Thallium(III) oxide (Tl2O3) is a semiconductor whose band gap is approximately 1.4 eV.

Ytterbium orthoniobate (YbNbO4) is a wide-gap material. Its band gap is around 4.9 eV.

Eu4O4Se3 is a semiconductor with a band gap of around 1.26 eV.

How wide is the band gap in samarium niobate (SmNbO4)? It's 4.95 eV.

The conduction band of calcium iridate (CaIrO3) lies approximately 0.34 eV above its valence band.

It takes 4.75 eV to lift an electron across the band gap of Sr5Ta4O15.